The band gap is 0 eV for PrRh₂Si₂, 0.9 eV for Ca₂Si, 0.71 eV for Si0.068Ge0.916Sn0.016, 6.89 eV for Ba1.9Eu0.1MgSi2O7, 0 eV for NbReSi, 2.34 eV for KYbSiS₄, 1.18 eV for FeSi₄P₄, 0.6 eV for Mn₄Si₇, 0 eV for LaPt₂Si₂ and 0.75 eV for Mg2Ge0.6Si0.4.